Laboratory data

| compound | value [Sc fraction of cation sites], measured |
|---|---|
| GaN (F-43m, film): Approximate nominal Sc fraction x at which ScxGa1-xN films grown on MgO(001) cross over from zinc-blende (lower x) to rock-salt (higher x), inferred from five films at steps of 0.25 in x | 0.5 |